CaLa₂S₄ has a wider energy gap (2.7 eV) than Ca₅Sb₂(NH)₂ (1.88 eV). Ba₂Ca(BO₂)₆ exhibits an energy gap of approximately 6.97 eV. What is the energy gap of Ca₃Mn₂O₇? It is 1.29 eV.